Experimental results

| formula | value [1e-3 1/GPa], lab-measured |
|---|---|
| Mg2SiO4 (Imma): Mean linear compressibility of the c axis (about 8.26 Å), -(1/c)dc/dP, under hydrostatic pressure from 0 to 7.3 GPa; positive means the axis shortens | 2.22 |
| Bi2O3 (P21/c, powder): Linear compressibility of the c axis (7.504 Å, P21/c) at zero pressure, -(1/c) dc/dP, positive for shrinking, from a Murnaghan fit up to 20 GPa in argon | 4.41 |
| Ga2S3 (Cc, powder, 295 K): Zero-pressure linear compressibility of the unique b axis under hydrostatic pressure, -(1/b) db/dP (Cc cell with b = 6.41 A; positive means it shortens) | 12.76 |
| UGaRu (P-62m, 295 K): Linear compressibility of the c axis, [0001], of URuGa under hydrostatic pressure (not uniaxial stress), -(1/c) dc/dp at zero pressure and room temperature; positive means c shrinks as pressure rises. This is the tabulated value, which matches the reported bulk modulus of 238 GPa; the paper's text gives 1.19e-3 per GPa | 1.11 |
| CdCO3 (R-3c, powder, 295 K): Mean linear compressibility of the hexagonal a axis, -d(a/a0)/dP, over 0 to 7.3 GPa at room temperature (positive means a shrinks under pressure); second of two runs, with a0 from the recovered sample | 1.4 |
| InBO3 (R-3c, powder, 295 K): Linear compressibility of the a axis (in the (0001) plane) under hydrostatic pressure, not biaxial strain: -(1/a) da/dP at zero pressure and room temperature, from a fit over 0-31.6 GPa; positive means the axis shortens under pressure | 1.6 |
| SiO2 (P42/mnm): Linear compressibility of the a axis of stishovite, -(1/a0) da/dP, from a linear fit between 0 and 5 GPa at room temperature (positive means the axis shortens) | 1.28 |
| Al2SiO5 (P-1): Linear compressibility of the mean Al-O bond length in kyanite's Al4 octahedron, 0 to 4.56 GPa (positive means shortening under pressure) | 1.29 |